Barium lithium fluoride is an insulator whose band gap is about 9.8 eV.

Calcium fluoride (CaF2) is an insulator. Its band gap is 12.0 eV.

Zinc nitride fluoride (E_g = 2.8 eV) is a semiconductor.

LaS0.254Se0.746F (E_g = 2.28 eV) is a semiconductor.

Yttrium oxide fluoride (E_g = 7.2 eV) is an insulator.

The accepted value for the band gap of EuCu2SnSe4 is 1.55 eV.

EuCuBi is a metal (E_g = 0 eV).

E_g(Eu2CuO4) = 1.7 eV.

EuAu5 is a metal (E_g = 0 eV).

KEuGeS4 is a semiconductor with a band gap of about 1.71 eV.